Experimental results

## Pb3O4 (P42/mbc)
Experimental results
unit cell: a = 8.86 Å, c = 6.66 Å, 18.67 Å³ per atom

## BaFe2Se3 (Pnma, 300 K)
Experimental results
unit cell: a = 12 Å, b = 5.471 Å, c = 9.216 Å, 25.21 Å³ per atom

## CrN (Pnma)
Experimental results
unit cell: a = 5.757 Å, b = 2.964 Å, c = 4.134 Å

## CsSe4 (Pbcm)
Experimental results
unit cell: a = 10.06 Å, b = 13.865 Å, c = 18.964 Å, 33.06 Å³ per atom

## CoP2H14C4N2O6 (C2/c, 293 K)
Experimental results
unit cell: 9.47 Å³ per atom

## BaZn2P2O8 (P21/c)
Experimental results
unit cell: 14.78 Å³ per atom

## BaCrF6 (R-3m)
Experimental results
unit cell: a = 7.328 Å, c = 7.137 Å

## KCrPO4F (Pna21)
Experimental results
unit cell: a = 12.776 Å, b = 6.346 Å, c = 10.555 Å, 13.37 Å³ per atom

## DyPdBi (F-43m, powder, half-Heusler, MgAgAs-type (C1b))
Experimental results
unit cell: a = 6.63 Å

## Cu3N (Pm-3m, film)
Experimental results
unit cell: a = 3.83 Å

## Cs3KMn4Bi2P6ClO24 (Cc, 293 K)
Experimental results
unit cell: 16.17 Å³ per atom

## V3Sn (Pm-3n)
Experimental results
unit cell: a = 4.97 Å, 15.35 Å³ per atom

## Rb2Au3 (Immm)
Experimental results
unit cell: a = 4.942 Å, b = 5.442 Å, c = 10.601 Å, 28.51 Å³ per atom

## H9C6BrN4O (P-1, 223 K)
Experimental results
unit cell: 10.99 Å³ per atom

## H12C12N2O7 (P21212, 296 K)
Experimental results
unit cell: a = 7.227 Å, b = 23.701 Å, c = 3.7 Å, 9.60 Å³ per atom

## ZnAs2 (P21/c)
Experimental results
unit cell: a = 9.287 Å, b = 7.691 Å, c = 8.01 Å